Table 1. Forbidden gap of some solids
Material	$E_g$ (eV)
Ag2BiO3	1.25
Ag2Ta4O11	3.9
Ag2CO3	2.5
Ag0.5In0.5ZnS2	1.95
AgGa0.5In0.5Se2	1.4
AgAsSe2	0.9
AgSbS2	1.72
FeGa2.634Al0.366	0.4
CuAlBrCl3	4.39
Al0.28In1.72Se3	2.0